Another example is In0.91Ga0.09As, with a bandgap of 0.47 eV.

In0.82Ga0.18As possesses a bandgap of 0.54 eV.

How wide is the bandgap in K₃Ta₂AsS₁₁? It's approximately 2.21 eV.

UAs₂ is a metallic conductor, and has no bandgap.